The accepted value for the forbidden gap of Cd2NF is about 2.48 eV. EuCu5 has no forbidden gap: it is a metal.